The gap of SrRu₂As₂ is 0 eV, as it is metallic.

The gap of AsSBr is 2.5 eV.

RhAsSb's gap is 0.4 eV.

The accepted value for the gap of AgAsS₂ is approximately 2.08 eV.

E_g(In0.7Ga0.3As) = 0.58 eV.

V₃As has a gap of 0 eV. It is a metal.